Ag₈SiSe₆ is a semiconductor whose band gap is about 0.97 eV.

What is the band gap of Ag₂HgSnS₄? It is 1.38 eV.

AgGa0.5In0.5Se2 is a semiconductor whose band gap is approximately 1.4 eV.

Ag₅Zn₈ is a metallic conductor, and has no band gap.

AgIn₅Te₈ (alloy) is a semiconductor. Its band gap is 0.99 eV.

Take the band gap of Cs₂AgBr₂I to be 3.53 eV.

AgMnO₂ has a 1.43 eV band gap.

The accepted value for the band gap of AgRhO₂ is approximately 1.7 eV.

For Ag₂GeO₃, the band gap is about 1.8 eV.

AgIn₅S₈'s band gap is around 1.8 eV.